Values from experiment

[experimental] ZnN2H6Br2 (Imma, powder, at 589 nm, least principal value): refractive index = 1.65
[experimental] LiBr (Fm-3m, at 589.3 nm): refractive index = 1.784
[experimental] InAs (F-43m, at 10000 nm): refractive index = 3.42
[experimental] Hg2Br2 (I4/mmm, at 632.8 nm, along c): refractive index = 2.98
[experimental] As2O3 (P21/c, at 589 nm, greatest principal value): refractive index = 2.01
[experimental] KBe2BO3F2 (R32, at 400 nm, along c): refractive index = 1.4044
[experimental] TlClO4 (Pnma, powder, at 589 nm, least principal value): refractive index = 1.64
[experimental] Li3PO4 (Pmn21, at 589 nm, least principal value): refractive index = 1.553
[experimental] ZnWO4 (P2/c, at 600 nm, greatest principal value): refractive index = 2.3362
[experimental] Tl2CoS2O14H12 (P21/c, powder, at 589 nm, least principal value): refractive index = 1.599
[experimental] BaCO3 (Pnma, powder, at 589 nm, greatest principal value): refractive index = 1.68
[experimental] Li2CO3 (C2/c, powder, at 589 nm, greatest principal value): refractive index = 1.57